niobium disilicide
Energy gap: 0 eV

ruthenium monosilicide
Energy gap: 0.26 eV

Y5Si3
Energy gap: 0 eV

calcium magnesium silicide (CaMgSi)
Energy gap: 0.26 eV

Mn4Si7
Energy gap: 0.6 eV

pentamolybdenum trisilicide
Energy gap: 0 eV

LaSi10
Energy gap: 0 eV

Al2SiO5
Energy gap: 9.4 eV

osmium disilicide (OsSi2)
Energy gap: 1.4 eV

Cu2CdSiS4
Energy gap: 2.45 eV